K₂ZnS₂ has a wider band gap (3.9 eV) than C₁₀H₄N₄S₄ (2.61 eV). The band gap of HfS₂ (1.96 eV) is narrower than that of C₃₀H₃₈N₂O₂S₂ (2.52 eV). Another example is Cu₂Sn₃S₇, with a band gap of 0.93 eV. The accepted value for the band gap of NaIn₅S₈ is 2.4 eV.